The accepted value for the forbidden gap of GdBrH2 is about 2.66 eV. C10H4N4S4 is a semiconductor. Its forbidden gap is 2.61 eV.